C22H22N2O2S2 exhibits a gap of 2.73 eV. Ba2Si5N8 is known to have a gap of about 4.43 eV. The gap in CaZn2N2 amounts to 1.9 eV. Another example is Zn0.9Ga0.1N0.1O0.9, with a gap of about 2.82 eV. The conduction band of C4H8N2O3 lies 4.95 eV above its valence band. The gap in titanium(IV) nitride amounts to 0.93 eV.